Laboratory data

As measured, Sr2CoCu2(SO)2 (I4/mmm, powder, for Co) is found to have an ordered moment of 3.81 μB.
As measured, YAlCo4 (P6/mmm, for Co, 2 K) is found to have an ordered moment of 1.5 μB.
As measured, Sm2CuO4 (I4/mmm, layered cuprate, for Sm) is found to have an ordered moment of 0.37 μB.
La2Mn2Se2O3 (I4/mmm, powder, for Mn, 6 K) was studied experimentally, and its ordered moment equals 4.147 μB.
As measured, Mn3Fe2Si3 (P63/mcm, for Fe, 20 K) is found to have an ordered moment of 0.83 μB.
As measured, TbSi2Rh2 (I4/mmm, give or take 0.3, at 15 K, by neutron diffraction, for Tb) is found to have an ordered moment of 8.5 μB.
As measured, NdFe2Al10 (Cmcm, powder, orthorhombic YbFe2Al10 type, for Nd, 1.7 K) is found to have an ordered moment of 1.82 μB.
Cr2As (P4/nmm, the larger of two sites' moments, by neutron diffraction, on single crystals and powders, for Cr) was studied experimentally, and its ordered moment equals 1.34 μB.
As measured, Sr2FeCuSO3 (P4/nmm, powder, for Fe, 1.5 K) is found to have an ordered moment of 3.42 μB.
Mn5Ge3 (P63/mcm, roughly, the larger of two Mn sites, at 5 K, by neutron diffraction, on a powder, for Mn) was studied experimentally, and its ordered moment equals 3.32 μB.
As measured, Nd(MnSi)2 (I4/mmm, for Nd, 1.6 K) is found to have an ordered moment of 2.83 μB.
Mn3Rh (Pm-3m, powder, for Mn, 77 K) was studied experimentally, and its ordered moment equals 3.6 μB.